What is the band gap of CeRu4As12? It is 0.1 eV. The band gap of RbZn4As3 is 0.58 eV.